Table 6. Band gap of some solids
Material	E_g (eV)
SrScCuS3	2.24
NaSc(SeO3)2	5.5